| Compound | Eg (eV) |
|---|---|
| calcium diphosphate (Ca2P2O7) | 8.3 |
| ferrous orthotitanate | 2.12 |
| lead(II) chromate (PbCrO4) | 2.3 |
| cerium(IV) oxide (CeO2) | 3.2 |
| BaZr0.9999Bi0.0001O3 | 4.9 |
| CuYO2 | 3.5 |
| potassium triniobate (KNb3O8) | 3.7 |
| Ag2Ta4O11 | 3.9 |
| BaPd(SeO3)2 | 2.15 |
| Mn(SbO2)2 | 2.65 |